Ni2B
Bandgap: 0 eV

La3Ni4P4O2
Bandgap: 0 eV

Ni3Ga
Bandgap: 0 eV

Ni3S2
Bandgap: 0 eV

NiC2(SN)2
Bandgap: 2.5 eV

Y2Ni7
Bandgap: 0 eV